TaFe₂ is a metal (E_g = 0 eV). For K₃Ta₃Si₂O₁₃, the band gap is about 4.1 eV. What is the band gap of CrTaO₄? It is 2.82 eV. For Ta₃Ir, the band gap is zero. For Ta₂Se, the band gap is zero. Take the band gap of Sr₂Ta₂O₇ to be 4.6 eV.